Some typical values of the bandgap are 3.1 eV for Ba1.764H2.529I, 0.25 eV for BaFe2Se3, 1.55 eV for Ba2BiInS5, 3.3 eV for Ba2CdTeO6, 6.97 eV for Ba2Ca(BO2)6, 0.35 eV for BaGa2Sb2, 2.3 eV for BaCu2S2, 0 eV for BaHg, 1.9 eV for BaMnSnS4 and 0 eV for Na2Ba6Si46.